Values from experiment

- CeCoSi2 (Cmcm): magnetic order (lab-measured) none
- Ho2Ni2In (Cmmm, of the Ho moments, at 1.5 K, by neutron diffraction, on a powder, for Ho): magnetic order (lab-measured) antiferromagnetic
- FeTe2ClO5 (P21/c, in an elliptical, amplitude-modulated cycloid, at 6 K, by neutron diffraction, on a single crystal): magnetic order (lab-measured) antiferromagnetic
- DyPdSn (Pnma, down to 4.2 K, by magnetic susceptibility): magnetic order (lab-measured) antiferromagnetic
- FeSb2O4 (P42/mbc, in a mainly A-type pattern, by neutron diffraction, on a powder, at low temperature): magnetic order (lab-measured) antiferromagnetic
- V3Se4 (C2/m): magnetic order (lab-measured) antiferromagnetic
- CeRh2Si2 (I4/mmm, ThCr2Si2-type tetragonal): magnetic order (lab-measured) antiferromagnetic
- TbCo3B2 (P6/mmm, of the Tb moments, with almost no ordered moment on Co, by neutron diffraction, for Tb): magnetic order (lab-measured) ferromagnetic
- Pu (P21/m): magnetic order (lab-measured) none
- UB12 (Fm-3m): magnetic order (lab-measured) none
- TlNiO3 (P21/c, at 5 K, by NMR and muon-spin rotation, on a powder): magnetic order (lab-measured) antiferromagnetic
- Cr2Al (I4/mmm, powder, tetragonal MoSi2 type, 298 K): magnetic order (lab-measured) antiferromagnetic
- CeMnSbO (P4/nmm, of the Mn moments, in a C-type pattern of Mn, with Ce also ordered, at 1.5 K, by neutron diffraction, on a powder, for Mn): magnetic order (lab-measured) antiferromagnetic
- KMoOPO4Cl (C2/m, powder, monoclinic low-temperature, 1.5 K): magnetic order (lab-measured) antiferromagnetic
- YbNbO4 (C2/c, down to 0.3 K, by muon-spin relaxation): magnetic order (lab-measured) none
- UMn2 (Imma, down to 1.4 K, by nuclear quadrupole resonance): magnetic order (lab-measured) none
- Ni3Si5Sm2 (Ibam, of the Sm moments, for Sm): magnetic order (lab-measured) antiferromagnetic
- DySi2Au2 (I4/mmm, by magnetic measurements): magnetic order (lab-measured) antiferromagnetic
- VBO3 (R-3c, at 4.2 K, from magnetisation curves, on a single crystal): magnetic order (lab-measured) ferromagnetic
- CoI2 (P-3m1, in a helical pattern, by neutron diffraction, at low temperature): magnetic order (lab-measured) antiferromagnetic
- Ho3Cu4Sn4 (Immm, at 1.5 K, by neutron diffraction, on a powder): magnetic order (lab-measured) antiferromagnetic
- Gd2In (P63/mmc, from the magnetisation, below 100 K, with another order above it): magnetic order (lab-measured) antiferromagnetic
- Mn23Tm6 (Fm-3m, from the saturation moment): magnetic order (lab-measured) ferrimagnetic
- DyZrSb (I4/mmm, at 2 K, by neutron diffraction): magnetic order (lab-measured) ferromagnetic
- Dy (P63/mmc, at low temperature): magnetic order (lab-measured) ferromagnetic
- SmFe4P12 (Im-3, of the Sm moments, for Sm): magnetic order (lab-measured) ferromagnetic
- PrAu3Al7 (R-3c, down to 3 K, by magnetic susceptibility, on a powder): magnetic order (lab-measured) none
- ZnFe2O4 (Fd-3m, with k = (1/2, 1, 0), at 6 K, by neutron scattering, on a single crystal): magnetic order (lab-measured) antiferromagnetic
- LuMnO3 (Pnma, powder, orthorhombic perovskite): magnetic order (lab-measured) antiferromagnetic
- MgTi2O4 (P41212, with the spins paired in singlets on Ti–Ti dimers, below 260 K, from the magnetic susceptibility, on a powder): magnetic order (lab-measured) none
- HoVO3 (Pnma, of the V moments, in a G-type pattern, by neutron diffraction, on a powder, at low temperature, for V): magnetic order (lab-measured) antiferromagnetic
- Ba3MnNb2O9 (P-3m1, in a 120° pattern, canted out of the plane, at 1.5 K, by neutron diffraction, on a powder): magnetic order (lab-measured) antiferromagnetic